Ag3PS4's band gap is 2.43 eV. W3P has a band gap of 0 eV. It is a metal. K2BaP2S6 is a wide-gap material with a band gap of 4.1 eV. FeP2 possesses a band gap of approximately 0.37 eV. Cd3As1.32P0.68 is known to have a band gap of around 0.23 eV. SiP exhibits a band gap of 1.71 eV. For GaPO4, the band gap is around 7.1 eV. How wide is the band gap in Ge30P16Te8? It's 0.62 eV. How wide is the band gap in ZnP2 (P41212)? It's 2.21 eV. With a band gap of approximately 2.03 eV, TlDyP2Se6 is a semiconductor.